| Compound | $E_g$ (eV) |
|---|---|
| Cu₂ZnSiS₄ | 3.04 |
| Cd0.37Zn0.63Se | 2.23 |
| ZnGeP₂ | 2.2 |
| Zn0.33Cd0.67Se | 1.99 |